With a bandgap of approximately 1.49 eV, Nb₃Se₅Cl₇ is a semiconductor. How wide is the bandgap in RbAuCl₄? It's 2.37 eV. E_g(Gd₃WO₆Cl₃) = 3.65 eV. The accepted value for the bandgap of Cu(OH)Cl is approximately 2.4 eV. The bandgap of TlCl is 3.2 eV. E_g(Cs₂LiYCl₆) = 7.5 eV. CuAlBr₃Cl is a wide-gap material. Its bandgap is around 4.39 eV. CsPbBrCl₂ is known to have a bandgap of 2.88 eV. The valence and conduction bands of Ca₂BN₂Cl are separated by about 3.99 eV. Cs2SnCl5.6Br0.4 has a 3.87 eV bandgap.